The band gap of Sr3AlSb3 is 0.7 eV. It takes about 2.45 eV to lift an electron across the band gap of Cs3Bi0.8Sb1.2Br9.